For IrSi3, the band gap is zero. La3Ni4Si4 is metallic, so its band gap is 0 eV. Si is characterized by a band gap of about 1.12 eV. Consider Ce3I(SiS4)2, which has a band gap of about 2.92 eV.